Measured properties

Experiments find that CaWO4 (I41/a, 1.5 K) has an elastic constant C16 of -20 GPa.